What is the band gap of KHg2? It has none, as it is a metal. The valence and conduction bands of AgHgAsS3 are separated by around 1.9 eV. Take the band gap of Cs2HgSe2(H2O)2 to be 2.4 eV. ZnHg3S2Cl4 is known to have a band gap of 2.65 eV. What is the band gap of HgI? It is around 2.37 eV. The band gap is 2.56 eV in Hg3S2Cl2, against 1.51 eV in K2Hg6S7. Take the band gap of HgIn2Se4 to be around 1.45 eV. YHg3 is a metal, with no band gap. The accepted value for the band gap of HgTlS2 is 1.28 eV.